Gap
- lithium iron(III) diphosphate (LiFeP₂O₇): 2.58 eV
- Li₃Ge₃Se₆: 2.08 eV
- lithium fluoride (LiF): 13.7 eV
- lithium ruthenate (Li₂RuO₃): 0.11 eV
- CsLi0.2W1.8O6: 3.5 eV
- trilithium nitride: 2.2 eV
- Li0.95Zn0.05Ge1.95Ga0.05N3: 3.81 eV
- lithium metaborate: 7.56 eV
- Li₂Ga₂GeS₆: 3.51 eV
- LiCdP: 1.3 eV